Table 9. Band gap of some solids
Material	Eg (eV)
ZnCdSe₂	2.1
ZnGa₆Pb₅S₁₅	2.32
ZnCd₃O₄	2.8
MgZn₃Te₄	2.4
ZnSnP₂ (chalcopyrite)	1.66
Cs₂ZnSn₃Se₈	2.12
LiZnAs	1.51
Ba0.75Sr1.25ZnWO6	3.58
Zn0.24Ga0.76N0.76O0.24	2.78
ZnSnAs₂	0.7